The accepted value for the gap of K2SrTa2O7 is 3.8 eV. How wide is the gap in strontium pyrovanadate (Sr2V2O7)? It's about 2.97 eV. With a gap of around 2.1 eV, strontium tantalum oxynitride is a semiconductor. Sr3B6Rh8 is a metal ($E_g$ = 0 eV). With a gap of around 3.84 eV, Sr2TaInO6 is a wide-gap material. What is the gap of strontium metaplumbate? It is approximately 1.76 eV. Sr2ScO3F has a 5.38 eV gap. With a gap of 5.0 eV, Sr(SbO3)2 is a wide-gap material. How wide is the gap in Sr(RuO3)2? It's 0.4 eV. LiSAF (LiSrAlF6) is known to have a gap of 10.4 eV.